The accepted value for the bandgap of BiCuSO is approximately 1.07 eV.

Pd16S7 is a metallic conductor, and has no bandgap.

Cu2GeS3 is a semiconductor with a bandgap of around 1.59 eV.

The bandgap of PbSnS2 is 1.05 eV.

The accepted value for the bandgap of CuInS0.8Se1.2 is 1.09 eV.

The bandgap of Cu3HoS3 (1.65 eV) is narrower than that of HgSO4 (4.13 eV).

The valence and conduction bands of Zn3In2S6 are separated by about 2.81 eV.

Cs2Hg3S4 has a 2.81 eV bandgap.

GdScS3 (Eg = 2.1 eV) is a semiconductor.